The conduction band of Cu2.09Zn1.06Ge0.95Se4 lies around 1.31 eV above its valence band.

Cu6GeWSe8 has a 1.59 eV band gap.

PrCu2Si2 is a metal, with no band gap.

SrCu2Sb2 is a metal, with no band gap.

Take the band gap of copper cadmium tin selenide (Cu2CdSnSe4) to be 0.94 eV.

For CuIn0.88Ga0.12Se2, Eg = 1.02 eV.

CuLaPbS3 possesses a band gap of approximately 1.5 eV.

Copper(I) ferrite is known to have a band gap of around 1.5 eV.

The conduction band of copper tantalum selenide lies 2.35 eV above its valence band.

The valence and conduction bands of Cu(NCS)2 are separated by about 1.3 eV.